Laboratory data

- NbSe2 (P63/mmc): Approximate relative rise of the A1g and E2g(1) Raman phonon frequencies of 2H-NbSe2 per GPa of hydrostatic pressure, at low temperature and up to about 5 GPa; positive means the modes harden: value (experimental) 1 %/GPa